| Crystal | Band-gap energy (eV) |
|---|---|
| hafnium indium carbide | 0 |
| Hf0.75Nb0.25 | 0 |
| Hf3Ge2 | 0 |
| HfRh3 | 0 |
| Tl2Hg3S4 | 2.05 |
| mercury chromium sulfide (HgCr2S4) | 1.4 |